What is the bandgap of PbS₃Ta? It has none, as it is a metal.

The accepted value for the bandgap of TaFeSb is 0.53 eV.

SnTaS₂ is a metal, with no bandgap.

The bandgap in RbWTaO₆ amounts to 3.8 eV.